ZrSiO₄
Band-gap energy: 6.5 eV

Zr₅Ge₃
Band-gap energy: 0 eV

Hg₃Zr
Band-gap energy: 0 eV

Zr₅Re₂₄
Band-gap energy: 0 eV

ZrSnS₃
Band-gap energy: 1.16 eV

Zr₄Rh₂O
Band-gap energy: 0 eV

Zr₃Sn
Band-gap energy: 0 eV

ZrV₂O₇
Band-gap energy: 2.05 eV

ZrAl₃
Band-gap energy: 0 eV

Zr₂Ru₃Si₄
Band-gap energy: 0 eV